CoSc is a metal (Eg = 0 eV).

Lu0.5Sc0.5FeO3 is known to have a band gap of around 1.75 eV.

Another example is Ba₂SrSc₂Cu₂S₂O₅, with a band gap of approximately 3.12 eV.

Scandium oxide is characterized by a band gap of 6.0 eV.

The accepted value for the band gap of Gd₃Sc₂Ga₃O₁₂ is 6.4 eV.

EuScCuS₃ is a semiconductor with a band gap of 1.63 eV.